LuH2 (Fm-3m, powder, cubic fluorite-type) | lab-measured | unit cell a = 5.033 Å
Zn0.99Mg0.01O (P63mc) | lab-measured | unit cell a = 3.249 Å, c = 5.21 Å
Yb1.70Ni21B6 (Fm-3m) | lab-measured | unit cell a = 10.624 Å
C7H15N2O4Re (Pccn, 297 K) | lab-measured | unit cell b = 13.734 Å
RbTe (Pbam, powder) | lab-measured | unit cell b = 11.151 Å
CuInS1.2Se0.8 (I-42d, 300 K) | lab-measured | unit cell a = 5.622 Å, c = 11.315 Å
Cs2SnCu3F12 (P21/c, powder, monoclinic distorted kagome, P21/n setting, 100 K) | lab-measured | unit cell a = 7.901 Å, b = 7.1 Å, c = 10.597 Å
NiO6N8H12 (P-3c1, 150 K) | lab-measured | unit cell a = 8.117 Å, c = 7.531 Å, 7.96 Å³ per atom
BaCu2GeS4 (P31) | lab-measured | unit cell a = 6.215 Å, c = 15.534 Å, 21.65 Å³ per atom
PrSi2 (I41/amd) | lab-measured | unit cell a = 4.184 Å, c = 13.73 Å
Co1.5Ni1.5(PO4)2 (P21/c, 295 K) | lab-measured | unit cell b = 4.719 Å
LaS1.86Se0.14 (Pnma) | lab-measured | unit cell a = 8.148 Å, b = 16.385 Å, c = 4.139 Å